The band gap is 2.45 eV in AlP, against 0.17 eV in As0.72P0.28.

SmFe₄P₁₂ is a metal, with no band gap.

Sn₃PO₄F₃ has a band gap of 4.31 eV.

With a band gap of 2.43 eV, Ag₃PS₄ is a semiconductor.

The conduction band of Ca₅(PO₄)₂(SiO₄) lies 5.16 eV above its valence band.